Table 5. Energy gap of some solids
Material	$E_g$ (eV)
(NH4)2PtI6	1.36
Cs2TiI2Br4	1.38